Cu2CdGeS1.6Se2.4 and Li3Ge3Se6 have energy gaps of 1.61 and 2.08 eV, respectively. CeNiGe3 has an energy gap of 0 eV. It is a metal. EuCdGeS4 is known to have an energy gap of approximately 2.5 eV.